ThNF is known to have a band gap of about 3.0 eV.

The conduction band of LiGe2N3 lies around 4.16 eV above its valence band.

For Li3N, the band gap is 2.2 eV.

The conduction band of K2HC3N3O3 lies 4.94 eV above its valence band.